Mn3Sn
Band gap: 0 eV

Mn2O3
Band gap: 0.45 eV

MnPSe3
Band gap: 2.27 eV

BaMn2As2
Band gap: 0.86 eV

ErMnO3
Band gap: 1.6 eV

MnO2 (β)
Band gap: 0.26 eV